What is the band gap of La₂CaB₁₀O₁₉? It is 8.3 eV.

The conduction band of calcium magnesium silicide (CaMgSi) lies 0.26 eV above its valence band.

For Ca₃GeO, the band gap is 0.8 eV.

For dicalcium silicide (Ca₂Si), E_g = 0.9 eV.

Cd0.5Ca0.5O is a semiconductor with a band gap of around 2.83 eV.

C12A7 has a band gap of around 7.0 eV.